Experimental results

| formula | value [%], experimental |
|---|---|
| KTaO3 (Pm-3m, 5 K): Relative decrease of the electron Hall mobility at about 5 K when quasi-hydrostatic pressure is raised from ambient to the highest applied, about 10 kbar (approximate; a positive value means the mobility falls) | 20 |
| Bi (R-3m, (10-11) face, 113 K): Relaxation of the spacing between atomic layers 6 and 7 at the clean Bi (10-11) surface (rhombohedral (100), terminated by the short spacing), as a percentage of the bulk long spacing of 1.98 A; negative is a contraction; zero within the uncertainty of 2.1 points | -1.6 |